- Sr2NI (R-3m, powder): unit cell (experimental) a = 4.01 Å
- NiPSe3 (C2/m, powder, 295 K): unit cell (experimental) a = 6.13 Å, b = 10.617 Å, c = 6.868 Å
- Mn3(SeO3)3H2O (P-1, powder, triclinic selenite hydrate, 2 K): unit cell (experimental) a = 8.322 Å, b = 8.264 Å, c = 8.988 Å
- Sm2Fe15Co2 (R-3m): unit cell (experimental) a = 8.544 Å, c = 12.467 Å